Band gap
- CuY₃GeS₇: 2.12 eV
- CoGeY: 0 eV
- YCrB₄: 0.2 eV
- Y₃Os₈B₆: 0 eV
- KYGeS₄: 3.15 eV
- Rh₃Y: 0 eV
- Ba₂YNbO₆: 3.8 eV
- Y₂Ni₇: 0 eV
- Y₂C: 0 eV
- Cu₃YS₃: 1.78 eV